Band-gap energy
- TlV6S8: 0 eV
- V3Pt: 0 eV
- VMoO5: 1.6 eV
- PbTa2V2O11: 2.24 eV
- La3WO6Cl3: 3.84 eV
- Mo0.91W0.09Te2: 0.98 eV
- Pr3WO6Cl3: 3.34 eV
- Tc3W2: 0 eV
- CsLi0.2W1.8O6: 3.5 eV
- Cu2WS4: 2.1 eV